SnSe0.67S0.3I0.03
Forbidden gap: 0.97 eV

Cu₂GeSe₃
Forbidden gap: 0.78 eV

ThSeO
Forbidden gap: 1.65 eV

SnS0.4Se1.6
Forbidden gap: 1.41 eV